Band gap
- U2SnRh2: 0 eV
- PuRh2: 0 eV
- MoRh2: 0 eV
- Ce2Rh3Si5: 0 eV
- B4NdRh4: 0 eV
- Rh3Si5Y2: 0 eV